NpN has no forbidden gap: it is a metal.

DyNiSb is a narrow-gap material. Its forbidden gap is 0.13 eV.